How wide is the band gap in Y₂GdSbO₇? It's around 2.44 eV. What is the band gap of Gd₂MoO₆? It is around 3.28 eV.